What is the band gap of ruthenium(IV) oxide? It has none, as it is a metal.

The valence and conduction bands of Cs2Nb4O11 are separated by approximately 3.7 eV.

The valence and conduction bands of NiOOH are separated by 1.75 eV.

What is the band gap of Ti0.9532V0.0468O2? It is 3.12 eV.

Holmium manganite (Eg = 1.35 eV) is a semiconductor.

The conduction band of LaZrO2N lies 2.8 eV above its valence band.